Lu0.5Nd0.5VO4 has a wider gap (3.65 eV) than PbBiO2Br (2.47 eV).